UCrO4 (Pbcn) by measurement -> unit cell a = 4.871 Å, b = 11.787 Å, c = 5.053 Å, 12.09 Å³ per atom
Hg(AsO3)2 (P-31m, 293 K) by measurement -> unit cell a = 4.85 Å, c = 4.985 Å